formula	band gap (lab-measured) [eV]
Cd2P3I (Cc)	1.83
InAs0.76P0.24 (F-43m, photoluminescence and transmission, 0 K)	0.61
Li3InP2 (I41/acd, powder, UV-Vis reflectance)	1.99
AgGa0.5In0.5Se2 (I-42d, optical transmission edge)	1.4
Cu2ZnSn0.1Ge0.9S4 (I-4, spectroscopic ellipsometry at room temperature)	2.2
Gd2CCl2 (P-3m1, powder, layered trigonal MXene-type, UV-vis-NIR diffuse reflectance)	0.39
Ir6In32S21 (P31m, powder, trigonal, polar new structure type, UV-Vis diffuse reflectance, 300 K)	1.48
BaHf0.45Zr0.55S3 (Pnma, diffuse reflectance)	1.88
Gd2O3 (Ia-3, at an unstated temperature)	5.4
Cu(OH)Cl (P21/c, powder, monoclinic Phase-I, UV/Vis absorption)	2.4
Sn2SbS1.5Se0.5I3 (Cmcm, diffuse reflectance)	1.55
GaTe (C2/m, optical absorption, 295 K)	1.64
HfO2 (P21/c, monoclinic, optical measurement quoted from earlier work)	5.54
GeBi4Te7 (P-3m1, intrinsic conductivity against temperature, 0 K)	0.22
In0.99Ga0.01As (F-43m, temperature-dependent photoluminescence, 0 K)	0.41
GaAs0.7P0.3 (P63mc, nanostructure, photoluminescence peak wavelength of the band-edge emission, 4 K)	1.8
CsSnIBr2 (Pm-3m, optical absorption onset)	1.65
CaMg2N2 (P-3m1, powder, trigonal P-3m1, diffuse reflectance, 300 K)	3.2
Bi2Te2.1Se0.9 (R-3m, layered quintuple-layer structure, infrared transmission and reflection)	0.33
Ne (Fm-3m, at an unstated temperature, by optical transmission, on a film)	21.58
Co0.8Ni0.2TiO3 (R-3, diffuse reflectance)	2.25
CdSe (F-43m, film, 300 K)	1.67
ZnSe (F-43m, film, cubic zinc blende, UV-vis transmission)	2.71
TiS3 (P21/m, optical absorption)	1.07
Cs(Bi2Te3)2 (C2/m, ARPES)	0.05
Bi1.5Sb0.5Te1.7Se1.3 (R-3m, infrared reflectance and ellipsometry, 295 K)	0.27
SnBr2 (Pnma, powder, diffuse reflectance, 300 K)	3.4
Al1.04In0.96P2 (F-43m, indirect absorption edge from p-i-n photocurrent, 300 K)	2.25
Si3Os2 (Pbcn, film, 41 nm, FTIR transmission, 77 K)	1.01
HoScO3 (Pnma, film, ellipsometry)	5.95
TiCdO3 (R-3, film, 151.04 nm, UV-Vis transmission)	4.0
AgBr (Fm-3m, powder, UV-vis diffuse reflectance)	2.5